Energy gap
- InSbSe3: 1.1 eV
- IrSb2: 0.98 eV
- CeAgSb2: 0 eV
- Ge8Sb2Te11: 0.58 eV
- Mg3Sb1.2Bi0.8: 0.24 eV
- UPdSb: 0 eV
- Yb(MnSb)2: 0.4 eV
- antimony tritelluride: 0.3 eV
- Cs3Sb0.48Bi1.52Cl9: 2.88 eV
- Cu3SbSe3: 0.95 eV